What is the gap of Gd4O4Se3? It is 1.46 eV.

For K2SrTa2O7, the gap is 3.8 eV.

Ba2In2O5 ($E_g$ = 2.94 eV) is a semiconductor.

Zn2TiO4 is a wide-gap material whose gap is 3.44 eV.